formula	band gap (lab-measured) [eV]
CeClO (P4/nmm, optical)	3.05
Ag8SnSe6 (Pmn21)	0.82